The band gap is 1.2 eV for NiPSe3, 0 eV for UNi2Ga, 0 eV for MgNi3C, 0 eV for LaNiAsO, 0 eV for ScNi2B2C and 1.47 eV for CsNiI3.